Band gap
- IrSn2: 0 eV
- Sr3Ir4Sn13: 0 eV
- Ir3Si5: 1.2 eV
- La3Ir3O11: 0.06 eV
- CeIr5: 0 eV
- Ce2IrIn8: 0 eV